KAgPSe3
Band gap: 2.39 eV

CuAlBr4
Band gap: 4.39 eV

AlFe
Band gap: 0 eV

LuAl3
Band gap: 0 eV

ZrAl2
Band gap: 0 eV

Al4SiC4
Band gap: 2.5 eV